formula, source, unit cell
Sn4OF6 (P212121), measured, c = 16.088 Å
"CoH8C6O4 (P2/c, 295 K)", measured, 9.47 Å³ per atom
"RbFeO2 (Pbca, powder, 300 K)", measured, "a = 5.72 Å, b = 11.514 Å, c = 16.346 Å"
"Tb4CdPd (F-43m, powder)", measured, a = 13.717 Å
Fe0.868Si2 (P4/mmm), measured, "a = 2.687 Å, c = 5.13 Å"
LiAsH2O4 (Pna21), measured, "a = 6.416 Å, b = 7.727 Å, c = 7.298 Å, 11.31 Å³ per atom"
Ti1.041Al1.944Ni0.015 (I41/amd), measured, "a = 3.966 Å, c = 24.291 Å"
"VO2 (P42/mnm, film, 55 nm)", measured, c = 2.866 Å
"ErVO4 (I41/amd, powder)", measured, "a = 7.1 Å, c = 6.28 Å"
CeCuS2 (P21/c), measured, 20.40 Å³ per atom
Li2AlRh (F-43m), measured, "a = 6.011 Å, 13.57 Å³ per atom"
DyCo2Si2 (I4/mmm), measured, "a = 3.936 Å, c = 9.75 Å, 15.10 Å³ per atom"